The energy gap is 7.0 eV for lutetium aluminum garnet (Lu3Al5O12), 4.2 eV for lutetium(III) iodide, 11.0 eV for lithium lutetium fluoride, 1.56 eV for Lu2NiMnO6, 0 eV for LuGa5Co, 0 eV for Ir2Lu, 3.0 eV for Lu0.5Tb0.5VO4, 0 eV for lutetium dihydride, 0 eV for LuOs3B2 and 0 eV for Ge10Ir4Lu5.